| composition | formation enthalpy [kJ/mol], measured |
|---|---|
| Cu2AsHO5 (P21/c, powder, 298.15 K) | -996.9 |
| ZrC (Fm-3m, 298 K) | -207.1 |
| ZrAl2 (P63/mmc, give or take 0.023, at 298 K, by solution calorimetry) | -169 |
| HfPd (Cmcm) | -134.8 |
| K2C2O4 (Pbam, powder, 298.15 K) | -1347 |
| NbC (Fm-3m) | -141 |
| MgH2SO5 (C2/c, 298.15 K) | -1613 |
| CoTe6O13 (R-3, at 298 K, by acid-solution calorimetry) | -2213 |
| TbPO4 (I41/amd, powder, 298.15 K) | -1969 |
| Ca(OH)2 (P-3m1, 298.15 K) | -986.1 |
| LuS (Fm-3m, powder, 298 K) | -416.6 |
| SmBr3 (Cmcm, powder, 298.15 K) | -857.2 |
| Ce2O3 (P-3m1, powder, 298.15 K) | -1800 |
| NiZr2 (I4/mcm, 298 K) | -93.61 |
| UPb3 (Pm-3m, 298 K) | -80.01 |
| Cr3P (I-4, powder, 298.15 K) | -184.2 |
| GdPt2 (Fd-3m, powder) | -299.9 |
| Sr2PbO4 (Pbam, powder, 298.15 K) | -1565 |
| AgF2 (Pbca, at 298 K, from a thermochemical table) | -360.1 |
| Mg3Pt (P63cm, powder, 298 K) | -215.6 |
| SnF2 (C2/c, at 298 K, by solution calorimetry) | -672.1 |
| CeAl (Cmcm, give or take 0.031, at 300 K, by direct isoperibol calorimetry) | -92 |
| HBO2 (P-43n, cubic, form I, 298.15 K) | -807 |
| Ru3(CO)12 (P21/c, 298 K) | -1920 |
| HfN (Fm-3m, 298 K) | -374 |
| La(HO)3 (P63/m, powder, 298.15 K) | -1416 |
| Ti5Ge3 (P63/mcm, give or take 0.052, by the third law with an estimated entropy, at 298 K, by Knudsen effusion mass spectrometry) | -558 |
| CeGa2 (P6/mmm) | -213.3 |
| Fe2Nb (P63/mmc, C14 Laves (MgZn2 type)) | -40.8 |
| YZn (Pm-3m, powder, 298 K) | -89.79 |
| Mo5Si3 (I4/mcm, at 298 K, by combustion calorimetry) | -314 |
| Cu1.4Ag0.6GeS3 (Cc, 298 K) | -208.2 |